Laboratory data

| compound | shear modulus [GPa], measured |
|---|---|
| Mg2Si0.3Sn0.665Bi0.035 (Fm-3m, doped, cubic antifluorite, 300 K) | 34.6 |